Consider Cd0.9Zn0.1Te, which has a bandgap of 1.57 eV. Take the bandgap of lithium zinc nitride to be around 1.98 eV. The conduction band of Ba2ZnTeO6 lies 3.52 eV above its valence band. Take the bandgap of zinc iodate (Zn(IO3)2) to be about 3.9 eV. The bandgap of CsZnYSe3 is about 2.41 eV. Cu0.7Zn0.3 is a metal ($E_g$ = 0 eV).